{"formula": "LaMnO3 (Pnma, powder, orthorhombic perovskite, c, setting)", "source": "lab-measured", "unit cell": "c = 7.706 Å"}
{"formula": "LiFe0.4Mn1.6O4 (Fd-3m)", "source": "lab-measured", "unit cell": "a = 8.252 Å"}
{"formula": "C4H4ClN2 (P-1, 120 K)", "source": "lab-measured", "unit cell": "10.74 Å³ per atom"}
{"formula": "Mo3Os0.5Ru0.5 (Pm-3n)", "source": "lab-measured", "unit cell": "a = 4.963 Å"}
{"formula": "CuS (P63/mmc)", "source": "lab-measured", "unit cell": "a = 3.8 Å, c = 16.4 Å, 17.09 Å³ per atom"}
{"formula": "C14H14N12O6Zn (P-1, 291 K)", "source": "lab-measured", "unit cell": "10.24 Å³ per atom"}
{"formula": "Nb0.1Ta0.9Se2 (P63/mmc)", "source": "lab-measured", "unit cell": "a = 3.436 Å, c = 12.74 Å"}
{"formula": "Li1.01Cu0.32Mn1.67O4 (Fd-3m)", "source": "lab-measured", "unit cell": "a = 8.197 Å"}
{"formula": "Fe2CuS3 (Pnma)", "source": "lab-measured", "unit cell": "a = 6.23 Å, b = 11.12 Å, c = 6.46 Å, 18.65 Å³ per atom"}
{"formula": "C8H11BrN (P-1, 298 K)", "source": "lab-measured", "unit cell": "9.96 Å³ per atom"}
{"formula": "Fe3O4 (Fd-3m, nanostructure)", "source": "lab-measured", "unit cell": "a = 8.393 Å"}
{"formula": "AgInP2Se6 (P-31c, powder, 295 K)", "source": "lab-measured", "unit cell": "c = 13.322 Å"}
{"formula": "Bi6.4Gd0.6Fe3Ti3O21 (Fmm2, orthorhombic six-layer Aurivillius, Fm2m setting)", "source": "lab-measured", "unit cell": "a = 5.47 Å, b = 5.498 Å, c = 57.591 Å"}
{"formula": "Y2B5Pd14 (I41/amd)", "source": "lab-measured", "unit cell": "a = 8.484 Å, c = 16.49 Å, 14.13 Å³ per atom"}
{"formula": "Rb2NaAl3F12 (P21/m)", "source": "lab-measured", "unit cell": "13.57 Å³ per atom"}
{"formula": "K2PdP2S6 (Pnma)", "source": "lab-measured", "unit cell": "a = 15.612 Å, b = 7.072 Å, c = 10.08 Å"}
{"formula": "Pt0.702Ru0.298 (Fm-3m)", "source": "lab-measured", "unit cell": "a = 3.891 Å"}
{"formula": "PrZr2F11 (Ibam, 293 K)", "source": "lab-measured", "unit cell": "a = 7.716 Å, b = 10.006 Å, c = 10.897 Å, 15.02 Å³ per atom"}
{"formula": "PW5O17 (P21)", "source": "lab-measured", "unit cell": "13.53 Å³ per atom"}
{"formula": "Ge0.978Sn0.022 (Fd-3m, 66 nm, 295 K)", "source": "lab-measured", "unit cell": "a = 5.674 Å"}
{"formula": "Na6MnS4 (P63mc)", "source": "lab-measured", "unit cell": "a = 9.036 Å, c = 6.96 Å, 22.37 Å³ per atom"}
{"formula": "ZnPH5C2N4O3 (C2/c, 298 K)", "source": "lab-measured", "unit cell": "11.26 Å³ per atom"}
{"formula": "KBa3Ca4V7Cu3O28 (P63mc)", "source": "lab-measured", "unit cell": "a = 11.16 Å, c = 12.428 Å, 14.57 Å³ per atom"}
{"formula": "Cs2NaVO4 (P21/m)", "source": "lab-measured", "unit cell": "a = 8.399 Å, b = 6.247 Å, c = 6.148 Å"}